Table 3. Band gap of some solids
Material	E_g (eV)
RuS1.95	1.36
MnSb2S4	1.0
Ba5In4Te4S7	2.13
Li4CdGe2S7	3.6
CrPS4 (C2)	2.0
VS4	1.0